Reported measurements

NaF (Fm-3m, powder, 300 K): Temperature derivative dK/dT of the isothermal bulk modulus of rock-salt NaF, which equals K^2 times the pressure derivative of the volume thermal expansion coefficient (negative: expansion falls under pressure); from a Birch-Murnaghan fit, with K0 = 46 GPa, to volumes measured at high pressure between 300 and 1000 K by measurement -> value -0.02 GPa/K
LiF (Fm-3m): Temperature derivative of the bulk modulus, dK/dT, fitted to unit-cell volumes measured up to 37 GPa and 1000 K. It equals K^2 times the pressure derivative of the volume thermal expansion coefficient, so the negative sign means expansion falls as pressure rises (same fit: zero-pressure volume expansion coefficient 1.05e-4 1/K, K0 = 73 GPa) by measurement -> value -0.025 GPa/K